## Sr2RuO4 (I4/mmm, (001) face): In-plane rotation angle, about the c axis, of the RuO6 octahedra in the top layer of the bare (001) surface of a cleaved bulk crystal (sqrt2 x sqrt2 reconstruction); the octahedra in the bulk are unrotated (0 degrees)
Measured results
value: 7.46 degrees

## CaRuO3 (Pnma, film): Cell angle gamma between the two short axes (Pbnm a and b; 90 degrees unstrained) under epitaxial tensile strain of 0.745% along Pbnm [001] and 0.392% along [-110]
Measured results
value: 90.28 degrees

## LaVO3 (Pnma, film, 295 K): Angle between the two short axes (Pbnm a and b) under about -0.5% (compressive) biaxial strain in a pseudocubic (001) plane that is Pbnm (110), with the long axis in the film plane; 90° in the unstrained bulk
Measured results
value: 89.39 degrees

## K2SnCl6 (P4/mnc, 262 K): Rotation angle of the SnCl6 octahedra about c in the tetragonal P4/mnc phase at 262 K, measured from their orientation in cubic Fm-3m (where it is zero)
Measured results
value: 2.23 degrees

## ReO3 (Pm-3m, powder): Re-O-Re bond angle of ReO3 compressed to 1.27 GPa, where octahedral tilting has made it Im-3; the angle is 180 degrees in ambient Pm-3m and falls with pressure
Measured results
value: 166.5 degrees

## BiI (C2/m, 310 K): Monoclinic angle of beta-Bi4I4 (C2/m, one layer per cell) at 310 K; up from 92.93 deg in alpha-Bi4I4 (C2/m, two layers per cell) at 300 K
Measured results
value: 107.96 degrees

## TaNO (P21/c, powder): Monoclinic angle β of baddeleyite-type TaON with half of its Ta replaced by Hf and as much N by O (HfTaO3N); nearly unchanged from the 99.56° quoted for undoped TaON
Measured results
value: 99.465 degrees

## K2SnCl6 (Fm-3m, 262 K): Rotation angle of the SnCl6 octahedra about c in the tetragonal P4/mnc phase of K2SnCl6 at 262 K, just below the transition (zero in cubic Fm-3m)
Measured results
value: 2.23 degrees

## K2SnCl6 (Fm-3m, powder, P21/n setting): Monoclinic angle beta of K2SnCl6 in the P21/n setting of P21/c (90 degrees in cubic Fm-3m)
Measured results
value: 90.13 degrees

## ReO3 (Pm-3m, powder): Re-O-Re bond angle in the Im-3 phase of ReO3 under a pressure of 8.01 GPa, bent from 180 degrees in Pm-3m by rotation of almost undistorted octahedra
Measured results
value: 146.4 degrees

## ZnO (P63mc, nanostructure): Position 2-theta of the wurtzite (101) X-ray reflection (Cu K-alpha) of ZnO with a nominal 3 wt% Hf, against 36.19 degrees for undoped ZnO; a lower angle means a wider plane spacing
Measured results
value: 36.09 degrees

## ReO3 (Pm-3m, powder): Re-O-Re bond angle in the Im-3 phase of ReO3 under a pressure of 1.27 GPa, bent from 180 degrees in Pm-3m by rotation of almost undistorted octahedra
Measured results
value: 166.5 degrees

## LaNbO4 (C2/c, powder, I2/c setting): Monoclinic angle beta of undoped LaNbO4 (0% As, the reference for As substitution, which lowers it towards 90 degrees) at room temperature, in the body-centred I2/c setting
Measured results
value: 94.08 degrees